Measured properties

According to lab measurements, Cu3SbSe4 (I-42m, roughly, a direct gap, at room temperature, by diffuse reflectance, on a polycrystal) has a band gap of 0.29 eV.
In the laboratory, Sr2MgWO6 (I4/m, powder, diffuse reflectance) shows a band gap of 3.6 eV.
In the laboratory, Ca2CuO3 (Immm, electron spectroscopy) shows a band gap of 1.7 eV.
In the laboratory, MoRe0.001Se1.999 (P63/mmc, optical absorption) shows a band gap of 1.12 eV.
In the laboratory, Ag2In2GeSe6 (Cc, optical absorption edge, 100 K) shows a band gap of 1.62 eV.
In the laboratory, ZrS2 (P-3m1, film) shows a band gap of 1.86 eV.
In the laboratory, PbSe (Fm-3m, film, 8.4 nm, (001) face, rock salt, ARPES, 130 K) shows a band gap of 0.2 eV.
According to lab measurements, YbTe (Fm-3m, upper end of a quoted experimental range) has a band gap of 1.75 eV.